Values from experiment

- BaIrF6 (R-3, 293 K): unit cell (measured) a = 7.396 Å, c = 7.283 Å, 14.38 Å³ per atom
- AlNi0.52Cu0.48 (Pm-3m): unit cell (measured) a = 2.908 Å
- CaFe3Si2HO9 (P21/c, 138 K): unit cell (measured) 10.42 Å³ per atom
- KFeH2S2O9 (P21/m): unit cell (measured) 11.94 Å³ per atom
- CeRuSi2 (P21/m, monoclinic NdRuSi2-type): unit cell (measured) a = 4.478 Å, b = 4.093 Å, c = 8.302 Å
- Y2MnCoO6 (P21/c, powder, 300 K): unit cell (measured) a = 5.223 Å, b = 5.571 Å
- Eu2B2O5 (P21/c, powder): unit cell (measured) a = 7.74 Å
- LaP3H18C3NClO13 (Cc, 150 K): unit cell (measured) 9.81 Å³ per atom
- C3N4 (I-42m): unit cell (measured) a = 3.468 Å, c = 6.897 Å
- CsUF6 (R-3): unit cell (measured) a = 8.02 Å, c = 8.435 Å, 19.58 Å³ per atom
- Zn4B6SO12 (I-43m, 280 K): unit cell (measured) a = 7.638 Å, 9.69 Å³ per atom
- Zn2H3C2SN3O5 (Pnma, 90 K): unit cell (measured) a = 7.318 Å, b = 6.812 Å, c = 13.785 Å, 10.74 Å³ per atom
- SiSe2 (Ibam): unit cell (measured) c = 5.81 Å
- Mg2P2H12O13 (P21/c): unit cell (measured) 8.69 Å³ per atom
- Li3Mo3P3O17 (P-1): unit cell (measured) 12.00 Å³ per atom
- CrH12Cl3O6 (R-3c): unit cell (measured) a = 12.027 Å, c = 11.701 Å, 11.10 Å³ per atom
- S (Fddd, powder, orthorhombic alpha, 298 K): unit cell (measured) a = 10.492 Å, c = 24.559 Å
- CoRh2O4 (Fd-3m, powder): unit cell (measured) a = 8.495 Å
- Ca0.993Er0.007F2.007 (Fm-3m, nanostructure): unit cell (measured) a = 5.463 Å
- Na4NiTeO6 (P-1, 293 K): unit cell (measured) 11.50 Å³ per atom
- C19H19NO2 (P-1, 173 K): unit cell (measured) 9.87 Å³ per atom
- In0.714Pd0.852Au0.434 (Pm-3m): unit cell (measured) a = 3.235 Å
- K7CaGd2B15O30 (R32, 296 K): unit cell (measured) a = 13.31 Å, c = 15.005 Å, 13.95 Å³ per atom
- As9Pb5S18 (P-1): unit cell (measured) 23.23 Å³ per atom